With a gap of approximately 3.52 eV, Ba2ZnTeO6 is a wide-gap material.

Co0.6Zn0.4Fe2O4 is a semiconductor with a gap of 1.32 eV.

For Cu2ZnSn0.5Si0.5S4, E_g = 1.7 eV.

The gap of Ce2Zn17 is 0 eV, as it is metallic.